LiAg3(RuO3)2 possesses a band gap of 0.1 eV.

Cr3Ru has no band gap: it is a metal.

RuSi has a 0.26 eV band gap.

Al2Ru has a 0.3 eV band gap.

Nb2Ru3 is a metal, with no band gap.

The band gap of Ru2Ge3 (high-temperature) is 0.34 eV.